RbBiGeS4 has an energy gap of 2.23 eV.

Ba2TbBiO6 is a semiconductor whose energy gap is about 0.92 eV.

It takes 2.75 eV to lift an electron across the energy gap of bismuth(III) oxybromide (BiOBr).

CsBiGeS4 (Eg = 2.28 eV) is a semiconductor.

Bi3Sr is a metallic conductor, and has no energy gap.

Bi1.1Sb0.9Te2S has a wider energy gap (0.36 eV) than yttrium palladium bismuthide (0.1 eV).

HgBi2S4 has a 1.41 eV energy gap.

Bismuth cobaltate (BiCoO3) is a semiconductor whose energy gap is about 1.7 eV.

Mg3Sb1.5Bi0.5 is a narrow-gap material with an energy gap of about 0.28 eV.